Measured properties

composition & method & unit cell \\
\hline
CoRe (P63/mmc) & experiment & a = 2.636 Å, c = 4.265 Å \\